Ti75Ta25
Band gap: 0 eV

CaBi4Ti4O15
Band gap: 3.36 eV

BaTi2O5
Band gap: 3.4 eV

BaBi4Ti4O15
Band gap: 3.3 eV